Table 5. Band-gap energy of some solids
Material	E_g (eV)
Bi₂Mo₃O₁₂	2.88
SrMnGe₂O₆	3.39